| Compound | Band-gap energy (eV) |
|---|---|
| NbPtGe | 0 |
| BaPt₂Sb₂ | 0 |
| Pt₃Te₄ | 0 |
| EuGePt | 0 |